Band gap
- Ge₅Ir₃Y₂: 0 eV
- YPd₂Pb: 0 eV